| Crystal | E_g (eV) |
|---|---|
| Cr₂N | 0 |
| SrCaTa₂(NO₂)₂ | 2.35 |